Table 5. Band gap of some solids
Material	Eg (eV)
Nb3B4	0
ScNi2B2C	0
UB2C	0
BN (hexagonal)	5.96
TbB12	0
Fe2B2O5	3.6